Laboratory data

## USb (Fm-3m, for U)
Measured results
ordered moment: 2.8 μB